What is the band gap of Y2Fe14B? It has none, as it is a metal. The band gap of Y2Ir2O7 is about 0.4 eV. The valence and conduction bands of Y4Si3S12 are separated by 2.5 eV. For Y2NiMnO6, $E_g$ = 1.68 eV. YBi is a metal, with no band gap. What is the band gap of YGeAu? It has none, as it is a metal.